For Pt₂SnU₂, the forbidden gap is zero. CeSn₃ is a metal ($E_g$ = 0 eV). SnTaS₂ is a metallic conductor, and has no forbidden gap. Sn₃O₄ is known to have a forbidden gap of 2.9 eV. SnS1.88Se0.12's forbidden gap is around 2.01 eV. Cs2SnI5.28Cl0.72 exhibits a forbidden gap of around 1.38 eV. Ga₂SnTa₅ is a metal, with no forbidden gap. Take the forbidden gap of Li₂CdSnS₄ to be 3.26 eV. SnSe₂ possesses a forbidden gap of around 1.0 eV. Cs2SnI0.43Cl5.57 is a wide-gap material whose forbidden gap is 3.32 eV.